AgY has a band gap of 0 eV. It is a metal. YIn3 is metallic, so its band gap is 0 eV.